SrCuSF has a 3.1 eV energy gap.

Cu₂BaSnSe₄'s energy gap is 1.72 eV.

Sr₂CuO₃ has a 1.5 eV energy gap.

For BiCu, the energy gap is zero.

CuAl0.5Ga0.5O2 possesses an energy gap of approximately 2.84 eV.

RbCu₂VS₄ has a 1.45 eV energy gap.

The energy gap in Cu₂MgSnS₄ amounts to 1.6 eV.

How wide is the energy gap in CuHgSCl? It's approximately 1.52 eV.

CuTe₂Br and Cu₂EuGeSe₄ have energy gaps of 1.2 and 1.74 eV, respectively.